Researchers measured BaBPO5 (P3121) and found that its Eu2+ absorption energy is 3.42 eV.
Researchers measured SrBPO5 (P3121) and found that its Eu2+ absorption energy is 3.49 eV.